[experimental] Ni (Fm-3m, 0 K): Saturation magnetization per gram of ferromagnetic (parallel-spin) fcc nickel, extrapolated to 0 K and zero field, spin plus orbital: value = 58.6 emu/g
[experimental] GaSe (P63mc, 1.8 K): Magnetization per gram of GaSe with 5% of the Ga replaced by Fe, at 1.8 K in a 7 T field. It is the largest value reached and not a saturation moment: it is under 7% of the saturation value expected for the Fe ions, and the crystal behaves as a Van Vleck paramagnet: value = 0.12 emu/g